In2Mo15Se19 is a metal, with no bandgap.

PuPt2In7 is a metal, with no bandgap.

In3Sn is a metal, with no bandgap.

Take the bandgap of CuIn0.88Ga0.12Se2 to be 1.02 eV.

Y2InSbO7 (Eg = 2.62 eV) is a semiconductor.

InPt3 is a metal (Eg = 0 eV).

Indium sulphide (In2S3) is a semiconductor whose bandgap is 2.0 eV.

In1.6Ga0.4HgSe4 exhibits a bandgap of approximately 1.69 eV.

What is the bandgap of hexaindium heptasulfide (In6S7)? It is approximately 0.64 eV.

Lithium selenoindate (LiInSe2) possesses a bandgap of 2.86 eV.